Na6Cd7S10 ($E_g$ = 2.62 eV) is a semiconductor.

Cs2Cd3Te4 is characterized by an energy gap of 2.45 eV.

Cd2BiVO6 possesses an energy gap of 2.78 eV.

Cd4SiS6 is a semiconductor whose energy gap is approximately 2.75 eV.

For CdLa2S4, the energy gap is around 2.6 eV.

For CdIn2Se2S2, $E_g$ = 1.95 eV.